| composition | unit cell, lab-measured |
|---|---|
| C24H26N2O2S2 (P-1, 100 K) | a = 5.444 Å, b = 7.476 Å, c = 14.102 Å |
| C7H9NO6S (P-1, 293 K) | a = 5.206 Å, b = 7.577 Å, c = 11.837 Å |
| C10H8N2S (P-1, 120 K) | a = 5.628 Å, b = 8.359 Å, c = 10.3 Å |
| DyCo2B2C (I4/mmm, 295 K) | c = 10.527 Å |
| GaN (P63mc, film) | c = 5.188 Å |
| Ti1.4V0.6O3 (R-3c) | a = 5.054 Å, c = 13.953 Å |
| C5H5O2N3 (C2/c, 292 K) | 9.48 Å³ per atom |
| RbScO2 (R-3m, powder) | a = 3.25 Å, c = 19.2 Å |
| La4MnS6O (P63mc, 153 K) | a = 9.477 Å, c = 6.825 Å |
| Yb2Ti2O7 (Fd-3m, powder, cubic pyrochlore, 250 K) | a = 10.02 Å |
| As1.088Sb0.912O3 (P21/c) | a = 4.576 Å, b = 13.129 Å |
| H6C4SN2O (P212121, 293 K) | a = 6.73 Å, b = 9.067 Å, c = 9.815 Å, 10.69 Å³ per atom |
| C6H7NCl (P-1) | 9.93 Å³ per atom |
| CaZnSO (P63mc) | a = 3.757 Å, c = 11.404 Å |
| Ag0.95Hg1.00S1.01I0.83Br0.19Cl0.03 (Pmma, 293 K) | a = 9.932 Å, b = 4.622 Å, c = 9.891 Å |
| Cu2H3ClO3 (Pnma) | a = 6.028 Å, b = 6.864 Å, c = 9.116 Å, 10.48 Å³ per atom |
| Ce9Ni26P12 (P-6m2) | a = 14.62 Å, c = 3.863 Å, 15.21 Å³ per atom |
| Mg0.981Fe0.028Cr0.011Si0.979O3 (Pnma) | a = 4.933 Å |
| C4H5F3O3 (C2, 100 K) | a = 10.726 Å, b = 5.892 Å, c = 10.546 Å |
| Cs3Bi2Cl8.16I0.84 (P-3m1, 299 K) | a = 7.759 Å, c = 9.518 Å |
| Rb2NbAgSe4 (Fddd) | a = 6.085 Å, b = 13.92 Å, c = 24.33 Å, 32.20 Å³ per atom |
| N2H16FeC6P2O6 (P-1, 183 K) | 9.87 Å³ per atom |
| N2H12Zn3C3P3O12 (P-1, 293 K) | 10.07 Å³ per atom |
| Ag3AsSe3 (Pnma) | a = 8.111 Å, b = 11.344 Å, c = 20.728 Å, 22.70 Å³ per atom |
| P2Pb8O13 (C2/m) | 16.77 Å³ per atom |
| Ba2CuTeO6 (I4/m) | a = 5.59 Å, c = 8.643 Å, 13.50 Å³ per atom |
| Sr3SbN (Pm-3m, powder) | a = 5.173 Å |
| C50H60N4S2 (P-1, 293 K) | a = 7.207 Å, b = 7.742 Å, c = 21.258 Å |
| Mg2Ni0.6Co0.4 (P6222) | a = 5.224 Å, c = 13.318 Å |
| Be3Fe4Si3SO12 (P-43n) | a = 8.232 Å, 12.13 Å³ per atom |
| TmSbPd (F-43m, 295 K) | a = 6.473 Å |
| C24H56BiI9N4 (P-1, 290 K) | 12.49 Å³ per atom |